Consider InBr, which has a band gap of around 2.13 eV.

La₃In is a metal (Eg = 0 eV).

What is the band gap of In₂O₃(ZnO)₃? It is 2.6 eV.

With a band gap of approximately 3.82 eV, Ga1.2In0.8O3 is a wide-gap material.

Take the band gap of AgInO₂ to be 1.92 eV.

For Ga0.877In0.123As0.112Sb0.888, Eg = 0.58 eV.

InAs0.76P0.24 has a 0.61 eV band gap.

U₂Pd₂In is metallic, so its band gap is 0 eV.

V₃In has a band gap of 0 eV. It is a metal.

Ga0.4In1.6Se3 has a 2.04 eV band gap.